{"formula": "Sr2TiO4 (I4/mmm, powder)", "source": "measured", "electronic permittivity": 4.5}
{"formula": "GaN (P63mc, film, in the basal plane)", "source": "measured", "electronic permittivity": 5.1}
{"formula": "SiC (P63mc, in the basal plane)", "source": "measured", "electronic permittivity": 6.5}
{"formula": "HgS (P3121, cinnabar (trigonal alpha-HgS), in the basal plane)", "source": "measured", "electronic permittivity": 6.9}
{"formula": "CdCr2O4 (Fd-3m, cubic spinel)", "source": "measured", "electronic permittivity": 4.6}
{"formula": "CoAs3 (Im-3)", "source": "measured", "electronic permittivity": 26}
{"formula": "Ga2O3 (C2/m, along c, at 0.75 eV, by spectroscopic ellipsometry, on a single crystal)", "source": "measured", "electronic permittivity": 3.6}
{"formula": "Sb2Te3 (R-3m, along c)", "source": "measured", "electronic permittivity": 32}
{"formula": "HfS2 (P-3m1, in the basal plane)", "source": "measured", "electronic permittivity": 6.2}
{"formula": "CeFe4P12 (Im-3, filled skutterudite, cubic)", "source": "measured", "electronic permittivity": 32}
{"formula": "SnP2S6 (R3, in the basal plane)", "source": "measured", "electronic permittivity": 6.6}
{"formula": "ZrNCl (R-3m, in the basal plane)", "source": "measured", "electronic permittivity": 5}
{"formula": "NdGaO3 (Pnma, along c, 295 K)", "source": "measured", "electronic permittivity": 4.4}
{"formula": "MgSiP2 (I-42d, along c)", "source": "measured", "electronic permittivity": 7.6}
{"formula": "Ga0.51In0.49P (F-43m, zincblende alloy, 300 K)", "source": "measured", "electronic permittivity": 9.4}
{"formula": "PbS (Fm-3m)", "source": "measured", "electronic permittivity": 17}